| formula | unit cell, lab-measured |
|---|---|
| NiTa2O6 (P42/mnm, powder, tri-rutile) | a = 4.722 Å, c = 9.15 Å |
| BaPd2As2 (P4/mmm, powder, CeMg2Si2-type, primitive tetragonal) | a = 4.344 Å, c = 5.754 Å |
| CoH8C4N2O4 (C2/m, 120 K) | 8.70 Å³ per atom |
| Cs3AsP3Se9 (P21/c, 100 K) | 30.95 Å³ per atom |
| Na2Cu(CO3)2 (P21/c) | a = 5.64 Å, c = 6.18 Å |
| NaAlSi2O6 (C2/c, 106 K) | 10.03 Å³ per atom |
| CsBaLiP2O7 (P21/c, 296 K) | 16.47 Å³ per atom |
| MnNbSi (P-62m) | a = 6.416 Å, c = 3.553 Å, 14.07 Å³ per atom |
| Sn2SbS1.5Se0.5I3 (Cmcm) | a = 4.284 Å, b = 14.084 Å, c = 16.627 Å |
| Lu2Sn2O7 (Fd-3m) | a = 10.3 Å |
| Tb3GaN (Pm-3m, powder) | a = 4.755 Å |
| RbMn6As7O24 (P21/m, 293 K) | 13.27 Å³ per atom |
| C6I6 (P21/c) | a = 8.87 Å, b = 4.29 Å |
| MgCr2O4 (Fd-3m) | a = 8.333 Å, 10.33 Å³ per atom |
| BaCuSi2O6 (I41/acd, 293 K) | a = 10.009 Å, c = 22.467 Å, 14.07 Å³ per atom |
| ZnH2O2 (P212121, 120 K) | a = 4.889 Å, b = 5.128 Å, c = 8.503 Å, 10.66 Å³ per atom |